Band gap
- AgBiI4: 1.72 eV
- AgIn5Se8: 1.1 eV